With a band gap of 4.01 eV, C8H22N2O20 is a wide-gap material.

The band gap of ScCuCa0.05O2 is 3.93 eV.

It takes 3.21 eV to lift an electron across the band gap of silver tungsten oxide.

With a band gap of approximately 1.86 eV, Bi2ClIO2 is a semiconductor.

For LiIn(IO3)4, the band gap is approximately 4.27 eV.

The valence and conduction bands of Sr2GeGa2S6O are separated by 3.15 eV.